Band gap
- Sr₂ZnTeO₆: 4.14 eV
- SrPd₂Sb₂: 0 eV
- Ba0.35Sr0.65Si2: 1.15 eV
- Sr₂ZnCu₂(SeO)₂: 2.16 eV
- KBa₂Ta₃O₁₀: 3.5 eV
- NiTa₃S₆: 0 eV
- MnTa₃S₆: 0 eV
- gallium orthotantalate (GaTaO₄): 4.61 eV
- Ta₃Si: 0 eV
- ditantalum pentoxide: 4.0 eV